Table 2. Band gap of some solids
Material	Eg (eV)
Cu2BaSnSe2S2	1.63
Ti0.96Cu0.04O2	3.06
LiCu3TiS4	2.23
Cu3SbSe4	0.31
Cu6Si6O24H12	3.8
copper cobalt sulfide	0